Some typical values of the energy gap are 1.95 eV for HgGa₂Se₄, 1.95 eV for SnS1.76Se0.24, 1.87 eV for Pr₄Se₃O₄, 2.88 eV for BaGa₂SiSe₆, 0.08 eV for TiSe₂, 1.61 eV for Cu2CdGeS1.6Se2.4, 2.18 eV for Li₂BaSnSe₄, 0 eV for La₃Se₄, 1.4 eV for Ba₂BiInSe₅ and 0.6 eV for Mn₄Si₇.